Measured properties

According to lab measurements, GdTiTaO6 (Pnma) has a unit cell of a = 10.98 Å, b = 7.41 Å, c = 5.269 Å. According to lab measurements, MgH2SO5 (C2/c) has a unit cell of 9.89 Å³ per atom. In the laboratory, BaMnO3 (P63/mmc, powder, 4H hexagonal) shows a unit cell of a = 5.683 Å, c = 9.356 Å. According to lab measurements, MnH6C2O7 (Pcca, 293 K) has a unit cell of a = 9.758 Å, b = 6.61 Å, c = 10.513 Å, 10.60 Å³ per atom. In the laboratory, N2H8VC3O4 (P21/c, 295 K) shows a unit cell of 9.24 Å³ per atom. According to lab measurements, C6H4O5PW (P-1, 103 K) has a unit cell of 13.95 Å³ per atom. According to lab measurements, UN (Fm-3m) has a unit cell of a = 4.88 Å, 14.53 Å³ per atom. According to lab measurements, YH18C4N6Cl3O8 (C2/c, 293 K) has a unit cell of 10.74 Å³ per atom. In the laboratory, Sb2S2O (P-1, 296.15 K) shows a unit cell of a = 8.153 Å, b = 10.717 Å, c = 5.796 Å. According to lab measurements, C4H5O2N3 (P21/c, 293 K) has a unit cell of 10.38 Å³ per atom. In the laboratory, CuH6C3N2Cl4O (P21/c) shows a unit cell of 13.40 Å³ per atom. In the laboratory, CaGe0.85Si0.15O3 (P-1) shows a unit cell of c = 8.076 Å. According to lab measurements, CsOsNO3 (Pnma) has a unit cell of a = 8.409 Å, b = 7.242 Å, c = 8.089 Å, 20.53 Å³ per atom. In the laboratory, Li2Pr2Ge3 (Cmcm, 200 K) shows a unit cell of a = 4.443 Å, b = 18.723 Å, c = 6.911 Å, 20.53 Å³ per atom. According to lab measurements, Tl2Fe3S4 (Ibam) has a unit cell of a = 5.397 Å, b = 10.587 Å, c = 13.313 Å, 21.13 Å³ per atom. According to lab measurements, TmH9C4N2O8 (Pca21, 180 K) has a unit cell of a = 18.141 Å, b = 6.542 Å, c = 7.545 Å, 9.33 Å³ per atom. According to lab measurements, V15Ta (Im-3m) has a unit cell of a = 3.047 Å. In the laboratory, Ti0.96875Ga0.03125O2 (I41/amd, nanostructure) shows a unit cell of a = 3.785 Å, c = 9.458 Å. In the laboratory, Ba2NaIO6 (Fm-3m, powder, 293 K) shows a unit cell of a = 8.338 Å. According to lab measurements, C7H10N2O5 (P21, 110 K) has a unit cell of 8.48 Å³ per atom. In the laboratory, NdCuSb2 (P4/nmm) shows a unit cell of a = 4.29 Å, c = 10.067 Å, 23.15 Å³ per atom. According to lab measurements, RbBiF6 (R-3, powder) has a unit cell of a = 7.712 Å. According to lab measurements, TeO2 (P42/mnm) has a unit cell of a = 4.799 Å, c = 3.778 Å, 14.50 Å³ per atom. In the laboratory, Sr2NiMoO6 (I4/m) shows a unit cell of a = 5.54 Å, c = 7.89 Å. In the laboratory, CaSiNi2 (P63/mmc) shows a unit cell of a = 4.004 Å, c = 9.886 Å. According to lab measurements, CHO (Pc, 180 K) has a unit cell of 9.67 Å³ per atom. According to lab measurements, LaRhIn5 (P4/mmm) has a unit cell of a = 4.673 Å, c = 7.59 Å. In the laboratory, Ag0.5Ga0.5Ge0.5Se2 (I-42d) shows a unit cell of a = 5.806 Å, c = 10.349 Å. In the laboratory, U2Pd2Sn (P4/mbm) shows a unit cell of a = 7.603 Å. In the laboratory, ZnCr2S4 (Fd-3m) shows a unit cell of a = 9.974 Å, 17.72 Å³ per atom. According to lab measurements, BaTiO3 (P4mm, tetragonal perovskite, 300 K) has a unit cell of a = 3.992 Å, c = 4.038 Å. In the laboratory, Nb0.85Ti0.15 (Im-3m) shows a unit cell of a = 3.306 Å.